- U2InPt2 (P42/mnm, powder, 295 K): linear compressibility along c, -(1/c) dc/dp: value (lab-measured) 0.242 1/Mbar